It takes around 1.99 eV to lift an electron across the band gap of ZnCd2Se3. For Zn0.1Cd0.9Te0.1S0.9, $E_g$ = 2.16 eV. Cadmium(II) telluride's band gap is 1.48 eV. Another example is Cd2Hg2Br2S2, with a band gap of 2.41 eV.